The band gap in dimagnesium silicate (Mg₂SiO₄) amounts to approximately 8.7 eV. The accepted value for the band gap of Hg₂Ta₂O₇ is 1.8 eV. The band gap is 7.6 eV in strontium dodecaaluminate, against 0.07 eV in YRuO₃. Ho₄O₄Se₃ is a semiconductor with a band gap of 1.34 eV. For Ba₃Ge₂O₄Te₃, the band gap is around 2.08 eV.